Table 4. Gap of some solids
Material	Eg (eV)
Sr2Ti0.6Mn0.4O4	1.8
Ag2SrSiS4	2.08